Values from experiment

Q: What quadrupole coupling has been measured for CaCrO4 (I41/amd, for ⁵³Cr, at 295 K, by nuclear magnetic resonance, for Cr)?
A: 4.55 MHz.

Task: give the experimental result for BeO (P63mc, for ⁹Be, by nuclear magnetic resonance, on a single crystal, for Be).
Answer: quadrupole coupling 0.0394 MHz